The conduction band of RbPb₂Cl₅ lies around 4.83 eV above its valence band. For PbBi₂Te₄, E_g = 0.2 eV. For Ca₅MnPb₃, the band gap is zero. For PbVO₃Cl, E_g = 2.25 eV. Potassium lead chloride (KPb₂Cl₅) (E_g = 4.79 eV) is a wide-gap material. Pb0.88Ge0.12Se is a narrow-gap material with a band gap of approximately 0.28 eV. V₂PbO₆ possesses a band gap of approximately 2.6 eV. Pb₂V₂Se₂O₁₁ is characterized by a band gap of approximately 2.39 eV. Pb₃Na is a metal (E_g = 0 eV). Pb₄Pt is a metallic conductor, and has no band gap.